Values from experiment

formula	Young's modulus (experimental) [GPa]
YS (Fm-3m)	125.5
Pu (P21/m, polycrystal, 18.36 K)	139
Ti3Al (P63/mmc)	151
Ti (P63/mmc, polycrystal)	132.4
Zn (P63/mmc, 295 K)	99.6
Zr0.78Nb0.22C (Fm-3m)	436
ZrN (Fm-3m, polycrystal)	392
Hf2SnC (P63/mmc)	237
LuPO4 (I41/amd)	192.1
Ti0.94Ga0.06 (P63/mmc, hcp alpha Ti solid solution)	121
NiAl (Pm-3m)	195
Zn (P63/mmc)	99